Scandium orthovanadate (ScVO₄)'s energy gap is about 3.49 eV. For trivanadium silicide, the energy gap is zero. V₅Ge₃ is a metal (E_g = 0 eV). URh₂Ge₂ is a metal (E_g = 0 eV). U₆Ni is a metallic conductor, and has no energy gap. UPtGa₅ is a metal (E_g = 0 eV). The energy gap of Pd₂SnU₂ is 0 eV, as it is metallic. Another example is uranium dioxide, with an energy gap of around 2.1 eV. UCu₂Si₂ is a metallic conductor, and has no energy gap. The energy gap of UCoGe is 0 eV, as it is metallic.